| Compound | Band-gap energy (eV) |
|---|---|
| AgF | 2.8 |
| InF₃ | 8.2 |
| BaBrF | 8.3 |
| LaFS0.81Se0.19 | 2.53 |
| NiF₂ | 9.0 |
| Ba₂SnS₃F₂ | 3.21 |
| RbCdCO₃F | 5.35 |
| CdF₂ | 8.0 |
| Sn₃PO₅F | 3.62 |
| GaF₃ | 9.8 |